CeCoGe2 is a metal, with no band gap. Co(SiP)3 is known to have a band gap of 1.46 eV.